The forbidden gap is 0 eV for Au2Bi and 2.5 eV for CsAu.